BaScCuS3 is characterized by an energy gap of around 2.06 eV. For copper(II) orthovanadate (Cu3V2O8), the energy gap is 2.0 eV. Cu0.675Ga0.62Ge0.365S2 is characterized by an energy gap of 2.24 eV. For Cu2S (chalcocite), the energy gap is about 1.2 eV. Cu1.95Zn1.1Sn0.96Se4 is a semiconductor with an energy gap of around 1.01 eV. The energy gap of copper metaborate (CuB2O4) is about 4.0 eV. With an energy gap of approximately 1.8 eV, Y0.667Cu3Ti4O12 is a semiconductor. Copper diselenide (CuSe2) is a metallic conductor, and has no energy gap. The energy gap in CuY3GeS7 amounts to 2.12 eV. Copper germanium selenide exhibits an energy gap of 0.78 eV.